Forbidden gap
- Ba2BiInS5: 1.55 eV
- CuGa0.95In0.05S2: 2.41 eV
- Nd4InSbS9: 2.12 eV
- Al1.04In0.96P2: 2.3 eV
- PbIn6Te10: 1.08 eV
- Ga0.2In1.8Se3: 1.98 eV